Bandgap
- ThNi2Al3: 0 eV
- ThNi2B2C: 0 eV
- Th3As4: 0.43 eV
- ThGa4Co: 0 eV